| Compound | Band-gap energy (eV) |
|---|---|
| triuranium disilicide | 0 |
| UIrGa | 0 |
| uranium digermanide (UGe2) | 0 |
| UPt3 | 0 |
| V5O9 | 0.2 |
| trilithium vanadate (Li3VO4) | 3.87 |
| Ti0.875V0.125O2 | 2.59 |
| ErV2BiO8 | 2.63 |
| SrNb2V2O11 | 2.01 |
| ytterbium orthovanadate (YbVO4) | 3.79 |